Experimental results

Measurements on TmNi2B2C (I4/mmm) yield a unit cell of a = 3.494 Å, c = 10.613 Å. Measurements on PbCl2 (Pnma) yield a unit cell of a = 7.605 Å. By experiment, one obtains for LaGe3 (R-3m, powder) a unit cell of a = 6.376 Å, c = 22.272 Å. By experiment, one obtains for HoClO (P4/nmm) a unit cell of a = 3.893 Å, c = 6.602 Å, 16.68 Å³ per atom. By experiment, one obtains for H5C3SN3O4 (P-1, 288 K) a unit cell of 10.46 Å³ per atom. Measurements on Ti0.9651Al0.0349 (P63/mmc) yield a unit cell of a = 2.942 Å, c = 4.681 Å. Measurements on TaAs (I41md, powder, tetragonal I4_1md, 300 K) yield a unit cell of a = 3.438 Å, c = 11.648 Å. Measurements on Na2C2O4 (P21/c, powder) yield a unit cell of a = 3.482 Å, b = 5.262 Å, c = 10.432 Å. Measurements on Na3V2(PO4)2F3 (Cmc21, powder, low-temperature Na-ordered orthorhombic (A21am), A21am setting, 100 K) yield a unit cell of a = 9.019 Å, b = 27.138 Å, c = 10.733 Å. By experiment, one obtains for TiCl3 (P3112) a unit cell of a = 6.14 Å, c = 17.4 Å, 23.67 Å³ per atom. Measurements on Er0.25Y0.75FeO3 (Pnma, 295 K) yield a unit cell of b = 7.608 Å. Measurements on C7H16F3NO3S (P-1, 173 K) yield a unit cell of a = 7.907 Å, b = 8.817 Å, c = 8.921 Å. By experiment, one obtains for SrVHO2 (P4/mmm) a unit cell of a = 3.929 Å, c = 3.657 Å. Measurements on Bi0.6Y0.4VO4 (I41/amd) yield a unit cell of a = 7.225 Å. By experiment, one obtains for CrTa3S6 (P6322, 293 K) a unit cell of a = 5.715 Å, c = 12.175 Å. By experiment, one obtains for LiAlGe (F-43m, 293 K) a unit cell of a = 5.978 Å, 17.81 Å³ per atom. Measurements on Si2H6Se (P43212) yield a unit cell of a = 8.36 Å, c = 15.4 Å, 14.95 Å³ per atom. Measurements on SmH2ClO2 (P21/m) yield a unit cell of b = 3.82 Å, c = 6.75 Å. By experiment, one obtains for CdSb (Pbca) a unit cell of a = 6.471 Å, b = 8.253 Å, c = 8.526 Å. By experiment, one obtains for Sn2Se3S (P-3m1) a unit cell of c = 6.08 Å. By experiment, one obtains for LiHo3Ge2O8F2 (C2/c) a unit cell of 12.19 Å³ per atom. Measurements on ThPt4Ge12 (Im-3, powder, 300 K) yield a unit cell of a = 8.593 Å. Measurements on LuPtGe (Pnma) yield a unit cell of a = 6.831 Å, b = 4.292 Å, c = 7.503 Å. Measurements on Ce0.7Sm0.3O1.85 (Fm-3m, fluorite) yield a unit cell of a = 5.441 Å. By experiment, one obtains for GdRh3B (Pm-3m, powder, cubic perovskite, 13 K) a unit cell of a = 4.166 Å. By experiment, one obtains for Eu2PI (R-3m) a unit cell of a = 4.445 Å, c = 23.126 Å, 32.98 Å³ per atom. Measurements on HoH2 (Fm-3m) yield a unit cell of a = 5.165 Å, 11.48 Å³ per atom. Measurements on Li2CdGeS4 (Pmn21, 296 K) yield a unit cell of a = 7.737 Å, b = 6.85 Å, c = 6.369 Å, 21.10 Å³ per atom. Measurements on SnS0.82Se1.18 (P-3m1, CdI2-type hexagonal) yield a unit cell of a = 3.756 Å. Measurements on SrSnH6O6 (P21/c, 293 K) yield a unit cell of 9.64 Å³ per atom. Measurements on H8C6NClO (P21/c, 173 K) yield a unit cell of 9.85 Å³ per atom. Measurements on Rb2Cr4O13 (P21/c) yield a unit cell of 16.96 Å³ per atom.